Band gap
- BiB₂O₄(OH): 4.28 eV
- ZnSb₂O₆: 3.38 eV
- PbBi₂O₆: 1.92 eV
- SrGeOS₂: 3.9 eV
- Dy₄O₄Se₃: 1.32 eV
- Li₂PtO₃: 2.3 eV
- K0.5Bi0.5TiO3: 3.01 eV
- Gd₄O₄Se₃: 1.46 eV
- BiOBr0.625I0.375: 1.84 eV
- PbFe₁₂O₁₉: 2.3 eV